CeAu₂Si₂ is a metal, with no band gap.

$E_g$(AsP) = 0.23 eV.

BaCsFe₄As₄ is a metallic conductor, and has no band gap.

For La₅As₂S₉Cl₃, $E_g$ = 2.87 eV.